Ca2V2O7 has a band gap of 2.67 eV. For Ca0.98Mg0.02TiO3, E_g = 3.44 eV. CaFeOS (E_g = 1.43 eV) is a semiconductor. With a band gap of 1.88 eV, Ca5Sb2(NH)2 is a semiconductor. CaBi2 has a band gap of 0 eV. It is a metal. Ca3AlSb3 is characterized by a band gap of 0.65 eV. Ca has no band gap: it is a metal. It takes approximately 4.7 eV to lift an electron across the band gap of Ca2GdSbO6. The band gap of CaPd2Bi2 is 0 eV, as it is metallic. The valence and conduction bands of Ca2Si5N8 are separated by around 4.96 eV.